Some typical values of the forbidden gap are 3.38 eV for Ag₂MoO₄, 4.3 eV for Na₂Ta₄O₁₁, 4.12 eV for SmInO₃, 2.2 eV for Cu₃NaSn₂O₆, 5.87 eV for Gd₃Al₅O₁₂, 2.41 eV for Ba₃ScInO₅Cu₂S₂, 2.08 eV for Ca₃Fe₂Cl₂O₅, 2.24 eV for V₂O₅, 3.82 eV for Ga1.2In0.8O3 and 3.44 eV for Zn₂TiO₄.